Table 3. Band gap of some solids
Material	Eg (eV)
NaYbS₂	2.7
YbSe	1.35
YbAlO₃	5.0
YbFeO₃	2.1
YbCu₂Si₂	0
Yb₂S₃	2.38